What is the band gap of V₃Re₇? It has none, as it is a metal.

The band gap in RbPb₂Cl₅ amounts to about 4.83 eV.

RbHfCuS₃'s band gap is 1.7 eV.

For Rb2SnBr5.5I0.5, Eg = 2.29 eV.

What is the band gap of Rb₃Ti₃P₅O₂₀? It is 3.54 eV.

K₃Rb₃Zn₄Sn₃Se₁₃ (Eg = 2.6 eV) is a semiconductor.